Hg₃Te₂UCl₆ exhibits an energy gap of 2.6 eV.

RhSeCl is a semiconductor with an energy gap of 1.4 eV.